BN (hexagonal)
Band gap: 5.96 eV

BaSrTa₂(NO₂)₂
Band gap: 1.95 eV

molybdenum mononitride
Band gap: 0 eV

lithium zinc nitride (LiZnN)
Band gap: 1.98 eV

Ca6Sb0.94Bi1.06N2
Band gap: 1.1 eV

LiGe₂N₃
Band gap: 4.16 eV

CuH₃C₄IN
Band gap: 2.28 eV

YTaN₂O
Band gap: 2.1 eV

Sr(ZnN)₂
Band gap: 1.6 eV

manganese germanium nitride
Band gap: 2.5 eV